{"formula": "MgB2 (P6/mmm, powder, 295 K): Fractional change of the lattice constant a per GPa of hydrostatic pressure, (1/a0) da/dP, linear fit from 0 to about 0.6 GPa at room temperature (negative means a shrinks)", "source": "experimental", "value [1/GPa]": -0.00187}
{"formula": "Al2SiO5 (Pnma): Linear compressibility of sillimanite's 7.49 Å axis (a in Pbnm, c in Pnma) under hydrostatic pressure, 0 to 5.29 GPa; positive means the axis shortens", "source": "experimental", "value [1/GPa]": 0.00187}
{"formula": "FeSe (Cmme, powder, 50 K): Volume compressibility -(1/V)(dV/dP) of the orthorhombic phase at 50 K over 0-0.6 GPa (positive means contraction)", "source": "experimental", "value [1/GPa]": 0.031}
{"formula": "Ti3GeC2 (P63/mmc, powder, 295 K): Linear coefficient of the relative cell volume V/V0 against quasi-hydrostatic pressure P, from the fit V/V0 = 1 - 0.0046 P + 3e-5 P^2 (P in GPa, 0 to 51 GPa, room temperature, V0 = 146.6 A^3); negative means the cell shrinks", "source": "experimental", "value [1/GPa]": -0.0046}
{"formula": "AsS (C2/c, C2/c setting): Linear compressibility of beta-As4S4 along c (8.896 A, C2/c setting) at zero pressure, -(1/c) dc/dP, positive for shrinking, from hydrostatic data to 2.86 GPa", "source": "experimental", "value [1/GPa]": 0.0256}